Ni₄Mo is a metallic conductor, and has no band gap. For HoNi₂B₂C, the band gap is zero. With a band gap of 1.1 eV, Cu₂NiSnSe₄ is a semiconductor. K(NiSe)₂ has a band gap of 0 eV. It is a metal.